Experiments find that Y0.5Er0.5Yb0.5Lu0.5Si2O7 (C2/m) has a Young's modulus of 185 GPa.